Mg0.375Mn0.625GeN2's gap is around 2.7 eV.

LiMgN ($E_g$ = 3.3 eV) is a wide-gap material.

Mn0.55Zn0.45GeN2's gap is around 2.6 eV.

NbN0.8 has a gap of 0 eV. It is a metal.